Table 8. Band gap of some solids
Material	E_g (eV)
cesium europium trichloride	2.91
cesium chloride (CsCl)	8.3